Laboratory data

Task: give the experimental result for Y2Si2O7 (P-1, powder).
Answer: unit cell a = 6.59 Å, b = 6.63 Å, c = 12.03 Å

Task: give the experimental result for Tl4CdI6 (P4/mnc, 293 K).
Answer: unit cell a = 9.23 Å, c = 9.61 Å, 37.2 Å³ per atom

Task: give the experimental result for Sr2InTaO6 (P21/c, powder).
Answer: unit cell a = 5.73 Å, b = 5.74 Å

Task: give the experimental result for Cr0.34Re0.66O2 (P42/mnm, 293 K).
Answer: unit cell a = 4.69 Å, c = 2.84 Å

Q: What unit cell has been measured for NaB6H12N2 (P21/c, 295 K)?
A: 9.5 Å³ per atom.

Q: What unit cell has been measured for (Ta0.05Ti0.95)3AlC2 (P63/mmc)?
A: a = 3.09 Å, c = 18.6 Å.

Q: What unit cell has been measured for Ag2SrGeS4 (I-42m, tetragonal Ag2BaGeS4 type, 300 K)?
A: a = 6.83 Å, c = 7.65 Å.

Q: What unit cell has been measured for NaMn2O4 (Pnma, powder, 200 K)?
A: a = 8.87 Å, b = 2.84 Å, c = 11.23 Å.

Q: What unit cell has been measured for BiF5 (I4/m)?
A: a = 6.58 Å, c = 4.23 Å, 15.3 Å³ per atom.

Q: What unit cell has been measured for NbSnS2 (P63/mmc)?
A: a = 3.32 Å, c = 17.37 Å, 20.8 Å³ per atom.

Task: give the experimental result for ZrB12 (Fm-3m, 293 K).
Answer: unit cell a = 7.41 Å, 7.8 Å³ per atom

Task: give the experimental result for KAuF6 (R-3m).
Answer: unit cell a = 7.5 Å, c = 7.32 Å, 14.8 Å³ per atom

Q: What unit cell has been measured for PbO (P4/nmm, 77 K)?
A: a = 3.97 Å, c = 5 Å, 19.7 Å³ per atom.

Q: What unit cell has been measured for ZnH14C5N2Cl4 (P21/c, 291 K)?
A: 11.9 Å³ per atom.

Task: give the experimental result for Ba(AgS)2 (P-3m1).
Answer: unit cell a = 4.39 Å, c = 7.19 Å

Task: give the experimental result for Sr3Rh4Pb13 (Pm-3n).
Answer: unit cell a = 10.05 Å, 25.4 Å³ per atom

Task: give the experimental result for ZrVGe (I4/mmm).
Answer: unit cell c = 14.48 Å

Task: give the experimental result for PrFe0.9Ru0.1AsO (P4/nmm, tetragonal ZrCuSiAs type, 300 K).
Answer: unit cell a = 3.99 Å, c = 8.59 Å

Q: What unit cell has been measured for LiGa2Ir (Fm-3m, powder, 295 K)?
A: a = 6.03 Å.

Task: give the experimental result for TmTe (Fm-3m).
Answer: unit cell a = 6.34 Å, 31.8 Å³ per atom

Task: give the experimental result for C10H9I2N2O (P-1, 273 K).
Answer: unit cell 13.8 Å³ per atom

Task: give the experimental result for PbSe (Fm-3m, powder).
Answer: unit cell a = 6.14 Å

Task: give the experimental result for BaSn0.666Sc0.334O2.833 (Pm-3m).
Answer: unit cell a = 4.14 Å

Task: give the experimental result for SrAgSb (P63/mmc).
Answer: unit cell a = 4.76 Å, c = 8.53 Å

Task: give the experimental result for LaNi9Si4 (I4/mcm, tetragonal ordered variant of NaZn13 type).
Answer: unit cell a = 7.86 Å, c = 11.46 Å

Q: What unit cell has been measured for Ag2MgCrF7 (Imma, powder)?
A: a = 7.27 Å, b = 10.31 Å, c = 7.71 Å.

Q: What unit cell has been measured for La9Sb16Br3 (P63/m, 293 K)?
A: a = 21.23 Å, c = 4.32 Å, 30.1 Å³ per atom.

Task: give the experimental result for BaMnBiF (P4/nmm, tetragonal ZrCuSiAs-type, 173 K).
Answer: unit cell a = 4.52 Å, c = 9.88 Å

Q: What unit cell has been measured for Ag3AsS3 (C2/c)?
A: a = 12 Å, b = 6.26 Å, c = 17.08 Å.

Q: What unit cell has been measured for Sb0.95Bi0.05SI (Pnma, 300 K)?
A: a = 8.53 Å, b = 4.1 Å, c = 10.16 Å.

Task: give the experimental result for CsMnF4 (P4/nmm).
Answer: unit cell a = 7.94 Å, c = 6.34 Å, 16.7 Å³ per atom

Q: What unit cell has been measured for Cu4As2O9 (Pnma, 293 K)?
A: a = 8.25 Å, b = 6.41 Å, c = 13.79 Å.